The band gap is 6.26 eV for Ba0.999Eu0.001ClI, 5.9 eV for NaI, 2.13 eV for Hg3AsSe4I, 1.81 eV for Bi4ClI3O4, 2.94 eV for RbPb2Br4I and 1.47 eV for Tl2TeI6.